| formula | magnetic order, measured |
|---|---|
| Rb2MnCl4 (I4/mmm, at low temperature) | antiferromagnetic |